Table 3. Band-gap energy of some solids
Material	E_g (eV)
bismuth selenoiodide (BiSeI)	1.32
BaGdCuSe3	1.96
Sr3Sc2Cu2Se2O5	2.9
Li2In2SiSe6	2.54
NaSbSe2	1.3
BaV2SeO8	2.13